Values from experiment

- BaCr2As2 (I4/mmm, by neutron diffraction, on a powder): Néel temperature (experimental) 580 K
- SmTiO3 (Pnma, of the Ti moments, from magnetisation measurements, on a single crystal, for Ti): Néel temperature (experimental) 53 K
- Ce3TiSb5 (P63/mcm, of the Ce moments, by specific heat, on a single crystal, for Ce): Néel temperature (experimental) 5.3 K
- CeNiSnH (Pna21, roughly, of the Ce moments, in the deuteride, by muon spin relaxation, on a powder, for Ce): Néel temperature (experimental) 4.7 K
- NaMnCl3 (R-3, by magnetic susceptibility): Néel temperature (experimental) 6.3 K
- Nb2Cu3O8 (P-1, from the magnetic susceptibility, on a single crystal): Néel temperature (experimental) 26.5 K
- As2PdU (P4/nmm, by neutron diffraction): Néel temperature (experimental) 235 K
- NaFeGe2O6 (C2/c, roughly, from the magnetic susceptibility, on a single crystal): Néel temperature (experimental) 13 K
- EuGePd (P21/c, give or take 0.5, by magnetic susceptibility): Néel temperature (experimental) 8.5 K
- ErAuSn (F-43m, by neutron diffraction, on a polycrystal): Néel temperature (experimental) 1.3 K
- GdBi (Fm-3m, by magnetic susceptibility, on a single crystal): Néel temperature (experimental) 27.5 K
- Fe2SiO4 (Pnma): Néel temperature (experimental) 65 K
- CuF3Na (P-1, by neutron diffraction, on a single crystal): Néel temperature (experimental) 18.9 K
- Ca3Mn2O7 (Cmc21, from the magnetic susceptibility, on a polycrystal): Néel temperature (experimental) 112 K
- Cu2Fe2Ge4O13 (P21/m, from susceptibility and heat capacity, on a single crystal): Néel temperature (experimental) 39 K
- Sr3NiIrO6 (R-3c, roughly, by neutron diffraction, on a powder): Néel temperature (experimental) 75 K
- NdP (Fm-3m): Néel temperature (experimental) 11 K
- TbCuGe (P63mc, from magnetisation, heat capacity and resistivity, on a polycrystal): Néel temperature (experimental) 11.8 K
- NdRhIn5 (P4/mmm, of the Nd moments, by neutron diffraction, on a single crystal, for Nd): Néel temperature (experimental) 11 K
- CrSe (P63/mmc): Néel temperature (experimental) 280 K
- Sr2Mn2O5 (Pbam, by neutron diffraction, on a powder): Néel temperature (experimental) 375 K
- BaNd2ZnO5 (I4/mcm, from the heat capacity, on a polycrystal): Néel temperature (experimental) 1.65 K
- NdPt2Si2 (P4/nmm, on a single crystal): Néel temperature (experimental) 1.5 K
- Pd4Yb3 (R-3): Néel temperature (experimental) 3 K